Experimental results

[lab-measured] FeB (Pnma, for Fe, 4 K): ordered moment = 1.1 μB
[lab-measured] CaMn2Sb2 (P-3m1, trigonal CaAl2Si2-type, for Mn): ordered moment = 2.8 μB
[lab-measured] YbCoC2 (Amm2, the amplitude of a sine-wave modulation, at 1.3 K, by neutron diffraction, on a powder, for Yb): ordered moment = 1.3 μB
[lab-measured] LuVO3 (Pnma, for V): ordered moment = 1.2 μB